composition & method & unit cell \\
\hline
Sr2InO3CuS (P4/nmm, powder) & experiment & a = 4.09 Å \\
As2Pb8O13 (C2/m) & experiment & 17.7 Å³ per atom \\
H7C6SNO (P-1, 120 K) & experiment & 10.4 Å³ per atom \\
TiNbS4 (P-3m1) & experiment & a = 3.39 Å, c = 5.78 Å \\
B4C (R-3m, powder) & experiment & a = 5.6 Å, c = 12.07 Å \\
ThNi2H2 (P6/mmm) & experiment & a = 3.87 Å, c = 3.95 Å, 10.2 Å³ per atom \\
Ta1.6Zr0.4C0.96 (P-3m1) & experiment & c = 4.96 Å \\
Yb8Ge3Sb5 (I4/mmm, 293 K) & experiment & a = 15.9 Å, c = 6.82 Å, 26.9 Å³ per atom \\
PdSe1.23Te0.77 (C2/c, 295 K) & experiment & a = 11.24 Å, b = 4.19 Å, c = 6.81 Å \\
C4H2SSe (P-1, 293 K) & experiment & 15.2 Å³ per atom \\
RhTe6Cl3 (R-3c, 293 K) & experiment & c = 9.68 Å \\
NdCrO3 (Pnma, powder) & experiment & a = 5.49 Å, b = 7.69 Å, c = 5.42 Å \\